The valence and conduction bands of LiNb0.25Ta0.75O3 are separated by 4.18 eV.

For Y2O2S, $E_g$ = 4.7 eV.

The valence and conduction bands of ThTeO are separated by 1.45 eV.

How wide is the band gap in Sr2V2O7? It's 2.97 eV.